Experimental results

According to lab measurements, Sn(PS3)2 (R3) has a work function of 4.6 eV.
In the laboratory, LaMnSi (P4/nmm) shows a work function of 3.2 eV.
In the laboratory, LaB6 (Pm-3m) shows a work function of 2.7 eV.
In the laboratory, Au (Fm-3m, film) shows a work function of 4.9 eV.
According to lab measurements, Pt (Fm-3m, surface, (100) face, fcc) has a work function of 5.8 eV.
In the laboratory, Te2Mo (P63/mmc, film, 64.1 nm) shows a work function of 4.6 eV.
According to lab measurements, Ba0.6Sr0.4TiO3 (Pm-3m, film, perovskite) has a work function of 4.3 eV.
In the laboratory, Co (Fm-3m, film, (100) face) shows a work function of 4.8 eV.